Ag0.25Zn0.75 is metallic, so its band gap is 0 eV. MgZn3Te4 ($E_g$ = 2.4 eV) is a semiconductor. Cu2ZnSn0.5Si0.5S4 is a semiconductor whose band gap is about 1.7 eV. AgZnPS4 is known to have a band gap of around 2.76 eV.